| composition | elastic constant C16 [GPa], experimental |
|---|---|
| LiYF4 (I41/a) | -7.7 |